Values from experiment

Experiments find that Ba2YCu3O7 (Pmmm) has a bulk modulus of 114.8 GPa. Experiments find that CuZn (Pm-3m) has a bulk modulus of 116.2 GPa. Experiment gives Gd2O3 (Ia-3, powder) a bulk modulus of 125 GPa. Experiments find that Sr2MnO4 (I4/mmm, layered perovskite) has a bulk modulus of 129 GPa. Experiments find that FeSi (P213, powder, B20 cubic, 300 K) has a bulk modulus of 168 GPa. Experiment gives CeVO4 (I41/amd, powder, zircon, 300 K) a bulk modulus of 125 GPa. Experiments find that LaNiO3 (R-3c, powder) has a bulk modulus of 188 GPa. Experiment gives Sm2Zr2O7 (Fd-3m) a bulk modulus of 173 GPa. Experiments find that CaMg(CO3)2 (R-3, dolomite) has a bulk modulus of 94.1 GPa. Experiments find that Ir0.33Ru0.67 (P63/mmc) has a bulk modulus of 316 GPa. Experiments find that GdMnO3 (Pnma, powder, orthorhombic perovskite, 300 K) has a bulk modulus of 175 GPa. Experiments find that Al0.995Fe0.005HO2 (Pnma, 300 K) has a bulk modulus of 152 GPa. Experiment gives Re3B (Cmcm) a bulk modulus of 393 GPa. Experiments find that Pu (P21/m, polycrystal, 297.9 K) has a bulk modulus of 55.93 GPa. Experiments find that La1.6Eu0.4O3 (P-3m1) has a bulk modulus of 113 GPa. Experiment gives Si0.949Al0.051O1.984H0.019 (P42/mnm) a bulk modulus of 296 GPa. Experiments find that SiO2 (P41212) has a bulk modulus of 11.5 GPa. Experiment gives B4C (R-3m, polycrystal, 295 K) a bulk modulus of 241 GPa. Experiment gives CeB6 (Pm-3m, powder, simple cubic hexaboride, 15 K) a bulk modulus of 167 GPa. Experiment gives PdTe2 (P-3m1, trigonal CdI2 type) a bulk modulus of 102 GPa. Experiment gives TbN (Fm-3m, powder) a bulk modulus of 176 GPa. Experiments find that Al2SiO5 (Pnma) has a bulk modulus of 171 GPa. Experiments find that CeO2 (Fm-3m, cubic fluorite) has a bulk modulus of 195 GPa. Experiment gives Fe2.15Ni0.85P (I-4, tetragonal schreibersite) a bulk modulus of 185 GPa.